Some typical values of the gap are 1.9 eV for BaMnSnS₄, 0 eV for Ti₆Sn₅, 0.65 eV for NaSnAs, 0 eV for SnTa₃, 0 eV for PdSn and 0 eV for La₃Sn₅.